Na2HC3N3O3
Energy gap: 5.06 eV

Ag2CO3
Energy gap: 2.5 eV